Some typical values of the band gap are 0 eV for YbGa5Co, 4.5 eV for NaYbO2, 2.78 eV for Zn0.24Ga0.76N0.76O0.24, 4.75 eV for ZnI2, 0 eV for CuZn, 1.5 eV for LaZnPO, 1.51 eV for LiZnAs, 1.9 eV for Zn2Mo3O8, 3.1 eV for ZnTiO3 and 2.8 eV for CaMg1.42Zn0.58N2.